| Crystal | Bandgap (eV) |
|---|---|
| Sr2SnS5 | 2.38 |
| HgEuSnS4 | 2.14 |
| Cu2ZnSnS1.84Se2.16 | 1.27 |
| CdSnAs2 | 0.26 |